Some typical values of the gap are 2.15 eV for Gd2FeSbO7, 2.64 eV for EuC4O4, 2.6 eV for Si6O3H6, 3.49 eV for Pb2Se2O7, 3.8 eV for Tb2O3 and 2.0 eV for Cs2O.